Laboratory data

PrNi2B2C (I4/mmm, roughly, of the Pr moments, for Pr) | experimental | Néel temperature 4 K